$E_g$(CuGa0.95In0.05S2) = 2.41 eV. Consider CuAl0.75Ga0.25O2, which has a band gap of 3.17 eV. In3GaAs4 is a semiconductor with a band gap of 0.57 eV. For GaZr2, the band gap is zero.